Experimental results

[measured] C7H6BFO2 (P-1, 298 K): unit cell = 10.3 Å³ per atom
[measured] Rb2CoH12S2O14 (P21/c, 293 K): unit cell = 11.1 Å³ per atom
[measured] YPt3 (Pm-3m): unit cell = a = 4.07 Å
[measured] V8Zn3CoO16 (Fd-3m): unit cell = a = 8.39 Å